Lutetium nitride (LuN) and Lu0.5Nd0.5VO4 have energy gaps of 1.6 and 3.65 eV, respectively.

Consider LuFeO3, which has an energy gap of approximately 2.06 eV.

For lutetium dicarbide (LuC2), the energy gap is zero.

LiLu(MoO4)2 is known to have an energy gap of around 3.58 eV.

Ge13Lu3Ru4 is a metallic conductor, and has no energy gap.

Lutetium sesquicarbide (Lu2C3) is metallic, so its energy gap is 0 eV.

LuIn3 has no energy gap: it is a metal.

For lutetium dodecaboride (LuB12), the energy gap is zero.

For Al2Lu, the energy gap is zero.